europium orthoniobate (EuNbO4)
Band gap: 4.73 eV

Eu(CdSb)2
Band gap: 0.52 eV

europium monoselenide (EuSe)
Band gap: 1.8 eV

EuScCuS3
Band gap: 1.63 eV

EuErCuSe3
Band gap: 1.79 eV

Ba1.9Eu0.1MgSi2O7
Band gap: 6.89 eV

EuAuSb
Band gap: 0 eV

EuZrS3
Band gap: 1.09 eV

europium dihydride (EuH2)
Band gap: 1.85 eV

EuC4O4
Band gap: 2.64 eV